RuSb2Te is a semiconductor whose gap is 1.2 eV. Going from HfS1.81Te0.19 to BeTe, the gap rises from 0.88 eV to 2.8 eV. Sr2CaTeO6 possesses a gap of 3.75 eV.